formula & method & cohesive energy [eV per atom] \\
\hline
GaAs (F-43m, with the zero-point energy taken out) & experiment & 3.34 \\
Cu (Fm-3m, with the zero-point energy taken out) & experiment & 3.51 \\
K (Im-3m, with the zero-point energy taken out) & experiment & 0.94 \\
Na (Im-3m, with the zero-point energy taken out) & experiment & 1.12 \\